It takes about 2.65 eV to lift an electron across the gap of Zn0.12Mn0.88Ga2Se4.

For Ca0.95Mn0.05MoO4, $E_g$ = 3.76 eV.

With a gap of 2.19 eV, Cs2MnP2Se6 is a semiconductor.

For PrMnO3, $E_g$ = 1.0 eV.

The accepted value for the gap of Li2MnO3 is about 2.17 eV.

Consider Mn2As4H32S16N8, which has a gap of 2.31 eV.